Q: What Debye temperature has been measured for Mn2.66Rh5B2 (P4/mbm, calorimetric)?
A: 353 K.

Task: give the experimental result for CdGeAs2 (I-42d, calorimetric).
Answer: Debye temperature 241 K

Task: give the experimental result for Zr (P6/mmm, polycrystal, elastic).
Answer: Debye temperature 306.1 K

Task: give the experimental result for LuPO4 (I41/amd, as a Hill average, from the elastic constants).
Answer: Debye temperature 495 K

Task: give the experimental result for Ba0.92Ni4Sb6.7Sn5.3 (Im-3, calorimetric).
Answer: Debye temperature 265 K

Q: What Debye temperature has been measured for Zn (P63/mmc)?
A: 327 K.

Task: give the experimental result for LiPd2Si (Fm-3m, polycrystal, calorimetric).
Answer: Debye temperature 230 K

Q: What Debye temperature has been measured for Fe0.846Ga0.154 (Im-3m, calorimetric)?
A: 388 K.

Task: give the experimental result for Li2Pd3B (P4332, from the heat capacity).
Answer: Debye temperature 228 K

Q: What Debye temperature has been measured for Mn2Sb0.95Ge0.05 (P4/nmm, calorimetric)?
A: 252 K.

Task: give the experimental result for EuAgSb (P63/mmc, ceramic, hexagonal, Ag site fully occupied, elastic).
Answer: Debye temperature 218 K

Q: What Debye temperature has been measured for Pd17Se15 (Pm-3m, from the low-temperature heat capacity, on a polycrystal)?
A: 233 K.